Band gap
- Nd2Se3: 1.6 eV
- GeS0.15Se0.85: 1.21 eV
- CuIn0.88Ga0.12Se2: 1.02 eV
- Sn2P2Se6: 1.73 eV